| Crystal | Eg (eV) |
|---|---|
| BaSr₂Sc₂Cu₂S₂O₅ | 3.21 |
| Sr₂CaWO₆ | 3.6 |
| SrOs₄As₁₂ | 0 |
| Sr₃Fe₂Cl₂O₅ | 2.2 |
| Sr₂TiO₃F₂ | 3.36 |
| SrSe | 3.81 |
| SrFBiS₂ | 1.07 |
| SrTiN₂ | 1.63 |
| SrTiO₃ | 3.2 |
| Sr₂GeGa₂S₆O | 3.15 |